Experiments find that SnS0.82Se1.18 (P-3m1, CdI2-type hexagonal) has a unit cell of a = 3.756 Å.
Experiments find that ZnTe (F-43m, film) has a unit cell of a = 6.118 Å.
Experiment gives CaMn2O4 (Pbcm, 2 K) a unit cell of a = 3.127 Å, b = 9.899 Å, c = 9.627 Å, 10.64 Å³ per atom.
Experiment gives BaMo3O10 (P21, powder, monoclinic, 300 K) a unit cell of a = 14.696 Å, b = 7.568 Å, c = 6.965 Å.
Experiments find that CsLa2CuSe4 (Cmcm, 153 K) has a unit cell of a = 4.313 Å, b = 14.959 Å, c = 14.798 Å.
Experiment gives Ca0.97Y0.03F2.03 (Fm-3m, 293 K) a unit cell of a = 5.471 Å.
Experiment gives CaMn(GeO3)2 (C2/c, powder, 1.4 K) a unit cell of a = 10.267 Å, b = 9.145 Å, c = 5.46 Å.
Experiment gives Y6WO12 (R-3) a unit cell of a = 9.751 Å, c = 9.332 Å, 13.48 Å³ per atom.
Experiment gives Cu2Te2Cl2O5 (P-4, powder, 25 K) a unit cell of a = 7.591 Å, c = 6.318 Å.
Experiment gives FeWN2 (P63/mmc, powder) a unit cell of a = 2.872 Å, c = 10.973 Å.
Experiments find that Ce3Si11Pt23 (Fm-3m) has a unit cell of a = 16.837 Å, 16.13 Å³ per atom.
Experiments find that MgNiCo (P63/mmc) has a unit cell of a = 4.837 Å, c = 7.888 Å.
Experiment gives C2S3N2 (Pnma) a unit cell of a = 10.14 Å, b = 12.82 Å, c = 4.35 Å, 20.20 Å³ per atom.
Experiment gives K2S5 (P212121) a unit cell of a = 6.494 Å, b = 6.6 Å, c = 17.414 Å, 26.66 Å³ per atom.
Experiments find that WS2 (P63/mmc, 2H) has a unit cell of a = 3.153 Å, c = 12.323 Å.
Experiment gives LiSm2IrO6 (P21/c) a unit cell of 11.79 Å³ per atom.